| Compound | Forbidden gap (eV) |
|---|---|
| Ba2GaSe4 | 1.63 |
| Ba3In2O5Cu2S0.5Se1.5 | 1.44 |
| BaNbO2N | 1.7 |
| BaLa4Ti4O15 | 3.85 |
| Ba1.25Sr0.75ZnWO6 | 3.34 |
| Ba3Ta2Se9 | 1.6 |
| BaZr0.8Sn0.2O3 | 4.5 |
| Ba3Sc1.5In0.5O5Cu2S2 | 2.8 |
| Li2BaSnS4 | 3.07 |
| LiBa2GaS4 | 3.54 |